The forbidden gap is 2.7 eV in zinc disulfide (ZnS₂), against 1.0 eV in Ag₂S (monoclinic).

The conduction band of palladium monosulfide (PdS) lies 1.6 eV above its valence band.

The forbidden gap in Y₃GaS₆ amounts to 2.88 eV.

The conduction band of barium thioaluminate (BaAl₂S₄) lies 4.1 eV above its valence band.

Take the forbidden gap of copper aluminum disulfide to be approximately 3.5 eV.